Band gap
- TlPb2Br0.5I4.5: 2.39 eV
- KBr: 7.4 eV
- Cs2SnI3Br3: 1.43 eV
- CsSnCl2.7Br0.3: 2.71 eV
- CdBr2: 4.5 eV
- CsSn2Br5: 3.3 eV